Experimental results

## MgTi2O5 (Cmcm): Volume of the conventional cell (four formula units) of a cation-disordered crystal at a hydrostatic pressure of 7.51 GPa, down from 365.06 A^3 at zero pressure
Measured results
value: 349.54 A^3